The band gap in Bi₇O₅F₁₁ amounts to approximately 4.05 eV. The accepted value for the band gap of nickel(II) oxide (NiO) is 3.85 eV. $E_g$(yttria (Y₂O₃)) = 5.6 eV. The accepted value for the band gap of SrGe₂O₃S₂ is 3.73 eV. Another example is Ba₂TbBiO₆, with a band gap of about 0.92 eV. What is the band gap of samarium oxide chloride? It is 4.74 eV.